Pb₂Ti₄O₉F₂ has a bandgap of 3.0 eV. For CsPbBr2.7Cl0.3, Eg = 2.36 eV. Tl₄PbI₆ is characterized by a bandgap of 2.35 eV. The accepted value for the bandgap of lead oxymolybdate (Pb₂MoO₅) is around 4.25 eV. The valence and conduction bands of PbS0.5Se0.5 are separated by about 0.33 eV. What is the bandgap of Ta₃PbS₆? It has none, as it is a metal.